Some typical values of the band-gap energy are 0 eV for nickel trialuminide, 0 eV for Bi3Ni, 1.56 eV for Lu2NiMnO6, 1.5 eV for nickel thiogallate (NiGa2S4), 0 eV for CdCNi3 and 3.84 eV for Li0.031Ni0.969O.